Measured properties

## Li0.25Ag0.75InSe2 (I-42d)
Experimental results
unit cell: a = 6.068 Å, c = 11.67 Å

## H3C6Se4N3Cl (P21/c, 296 K)
Experimental results
unit cell: 14.73 Å³ per atom